With a forbidden gap of around 2.2 eV, Cs2AgF4 is a semiconductor. CF0.5 is a semiconductor with a forbidden gap of 2.2 eV. CsIO2F2 is known to have a forbidden gap of about 4.5 eV. What is the forbidden gap of silver(II) fluoride (AgF2)? It is approximately 2.2 eV.